Table 6. Bandgap of some solids
Material	Eg (eV)
InGaZn₉O₁₂	3.02
In0.99Ga0.01As	0.41
Gd₃Sc₂Ga₃O₁₂	6.4
zinc gallium telluride (ZnGa₂Te₄)	1.35
ZnGeGaN₃	3.03
Zn0.51Ga0.49N0.49O0.51	2.65
UNiGa	0
Na₂Ga₂SnS₆	2.29
Ga0.5In0.5As	0.72
CuGa0.95In0.05Se2	1.65